What is the band gap of SrGa2Te4? It is around 0.93 eV.

Cd0.9482Zn0.0518Te is a semiconductor. Its band gap is around 1.54 eV.